Values from experiment

In the laboratory, NpIO (P4/nmm) shows a unit cell of a = 4.051 Å, c = 9.193 Å, 25.14 Å³ per atom.
In the laboratory, C8H9NO4S (P-1, 296 K) shows a unit cell of 10.38 Å³ per atom.
In the laboratory, H13PtC3N3Cl2O (P-1, 200 K) shows a unit cell of 10.12 Å³ per atom.
In the laboratory, C26H8F4N4S2 (P21/c, 294 K) shows a unit cell of a = 7.961 Å, b = 7.08 Å, c = 19.113 Å.
According to lab measurements, Li3AlH6 (R-3, powder, rhombohedral, hexagonal setting) has a unit cell of a = 8.071 Å, c = 9.513 Å.
In the laboratory, Zr0.975Nb0.025 (P63/mmc) shows a unit cell of a = 3.228 Å, c = 5.154 Å.
In the laboratory, C8H7NO2 (P21, 110 K) shows a unit cell of 9.86 Å³ per atom.
According to lab measurements, VNbTaTiMoW (Im-3m) has a unit cell of a = 3.191 Å.
According to lab measurements, Zn3Ta2O8 (C2/c) has a unit cell of a = 9.53 Å, b = 8.39 Å, c = 8.9 Å.
According to lab measurements, YFe4.57Al7.43 (I4/mmm) has a unit cell of c = 5.032 Å.
In the laboratory, H24PtC6I4N4O2 (Cmcm, 293 K) shows a unit cell of a = 10.741 Å, b = 20.532 Å, c = 8.776 Å, 11.80 Å³ per atom.
According to lab measurements, LiYbO2 (I41/amd) has a unit cell of a = 4.387 Å, c = 10.067 Å.